LiCu3TiTe4 is known to have a band gap of 1.34 eV.

With a band gap of around 3.75 eV, Sr2CaTeO6 is a wide-gap material.

How wide is the band gap in Cd0.9482Zn0.0518Te? It's around 1.54 eV.

For tellurium (Te), the band gap is 0.33 eV.